For TlGaS₂, Eg = 2.45 eV. Tl₂Ge₂S₅ possesses a band gap of around 2.6 eV. The valence and conduction bands of LaSF are separated by about 2.8 eV. Li₄GeS₄ is characterized by a band gap of 4.13 eV.